The conduction band of Rb6Ta4S25 lies 2.35 eV above its valence band.

The forbidden gap of Tl2In2SeS3 (2.19 eV) is narrower than that of cadmium thiogermanate (Cd4GeS6) (2.52 eV).

What is the forbidden gap of C14H8S2? It is around 3.25 eV.